What is the bandgap of Fe2Mo3O8? It is about 1.0 eV. EuCu3Fe4O12 (Eg = 0.12 eV) is a narrow-gap material.